UFe₂Si₂ has no gap: it is a metal.

For URu₂Al₁₀, the gap is zero.

Elemental uranium is metallic, so its gap is 0 eV.

MnU₆ is metallic, so its gap is 0 eV.

UCoAl has no gap: it is a metal.

URu₂Si₂ is metallic, so its gap is 0 eV.